Some typical values of the gap are 1.64 eV for TaIrGe, 3.5 eV for LiTa3(Bi2O7)2, 0 eV for Ta3Si, 0 eV for Ti75Ta25, 0 eV for Ta5Ge3 and 4.6 eV for Ba2YTaO6.